Cs2NaScI6 is a wide-gap material whose band gap is approximately 3.1 eV. For PtSc, the band gap is zero. RhSc is metallic, so its band gap is 0 eV. ScCu is a metallic conductor, and has no band gap.